NiZr2 has a band gap of 0 eV. It is a metal.

OsSiZr is metallic, so its band gap is 0 eV.